{"formula": "Cd3AsCl3 (Pnma)", "source": "experimental", "unit cell": "a = 13.144 Å, b = 8.102 Å, c = 7.082 Å, 26.93 Å³ per atom"}
{"formula": "Ag2MnGaF7 (Imma, powder)", "source": "experimental", "unit cell": "a = 7.465 Å, b = 10.62 Å, c = 7.787 Å"}
{"formula": "C10H5F5Fe (P21/m, 100 K)", "source": "experimental", "unit cell": "a = 6.632 Å, b = 10.479 Å, c = 7.011 Å"}
{"formula": "FeBr3 (R-3)", "source": "experimental", "unit cell": "c = 18.375 Å"}
{"formula": "PdPt (Fm-3m)", "source": "experimental", "unit cell": "a = 3.896 Å"}
{"formula": "HfC (Fm-3m)", "source": "experimental", "unit cell": "a = 4.637 Å"}
{"formula": "NaB3H4O7 (C2/c)", "source": "experimental", "unit cell": "9.30 Å³ per atom"}
{"formula": "SrCo1.8Ni0.2As2 (I4/mmm)", "source": "experimental", "unit cell": "a = 3.97 Å, c = 11.566 Å"}
{"formula": "CeAgAl3 (Cmcm, polycrystal)", "source": "experimental", "unit cell": "a = 6.223 Å, b = 10.838 Å, c = 6.115 Å"}
{"formula": "CoH12C4O9 (C2/c, 298 K)", "source": "experimental", "unit cell": "8.93 Å³ per atom"}
{"formula": "CsErCdTe3 (Cmcm, 293 K)", "source": "experimental", "unit cell": "a = 4.463 Å, b = 16.812 Å, c = 11.706 Å, 36.59 Å³ per atom"}
{"formula": "C14H18CoN2O5 (P1, 296 K)", "source": "experimental", "unit cell": "11.17 Å³ per atom"}
{"formula": "C6INF4 (C2/c, 150 K)", "source": "experimental", "unit cell": "15.09 Å³ per atom"}
{"formula": "CsPH2O3 (P21/c, 150 K)", "source": "experimental", "unit cell": "16.09 Å³ per atom"}
{"formula": "Tb2CuH4S2O12 (P21/c, 293 K)", "source": "experimental", "unit cell": "10.72 Å³ per atom"}
{"formula": "CoH6C4O6 (P21/c, 5 K)", "source": "experimental", "unit cell": "9.70 Å³ per atom"}
{"formula": "Li2MnP2O7 (P21/c, 295 K)", "source": "experimental", "unit cell": "11.08 Å³ per atom"}
{"formula": "Mn5PB2 (I4/mcm, powder)", "source": "experimental", "unit cell": "a = 5.54 Å, c = 10.49 Å"}
{"formula": "SmMnPO (P4/nmm)", "source": "experimental", "unit cell": "a = 3.96 Å, c = 8.59 Å"}
{"formula": "K2PS3 (P21/c)", "source": "experimental", "unit cell": "a = 13.243 Å, b = 11.946 Å, c = 8.396 Å"}
{"formula": "NaAlTe2 (I4/mcm)", "source": "experimental", "unit cell": "a = 8.31 Å"}
{"formula": "K2CuF4 (I41/acd)", "source": "experimental", "unit cell": "a = 5.858 Å, c = 25.42 Å, 15.58 Å³ per atom"}
{"formula": "ScRuGe (P-62m, powder)", "source": "experimental", "unit cell": "a = 6.948 Å"}
{"formula": "Ce3CoGaS7 (P63, powder)", "source": "experimental", "unit cell": "a = 10.021 Å"}
{"formula": "C8H4F4N2O (P-1, 296 K)", "source": "experimental", "unit cell": "11.01 Å³ per atom"}
{"formula": "Pr12InPt7 (I4/mcm)", "source": "experimental", "unit cell": "a = 11.976 Å, c = 14.478 Å, 25.96 Å³ per atom"}
{"formula": "FeH12C2N2Cl5O (P212121, 293 K)", "source": "experimental", "unit cell": "a = 6.888 Å, b = 10.772 Å, c = 14.531 Å, 11.72 Å³ per atom"}
{"formula": "NaSO4 (P-1, 150 K)", "source": "experimental", "unit cell": "12.66 Å³ per atom"}
{"formula": "CaMnBi2 (P4/nmm, powder, 295 K)", "source": "experimental", "unit cell": "a = 4.498 Å, c = 11.069 Å"}
{"formula": "VO2 (P21/c, monoclinic M1, 100 K)", "source": "experimental", "unit cell": "a = 5.739 Å, b = 4.526 Å, c = 5.38 Å"}
{"formula": "Li3.3SnS3.3Cl0.7 (P63mc, powder, defect stuffed wurtzite, hexagonal)", "source": "experimental", "unit cell": "a = 3.972 Å, c = 6.352 Å"}
{"formula": "Na3HS (Pnma, powder)", "source": "experimental", "unit cell": "a = 6.76 Å, b = 8.898 Å, c = 6.287 Å"}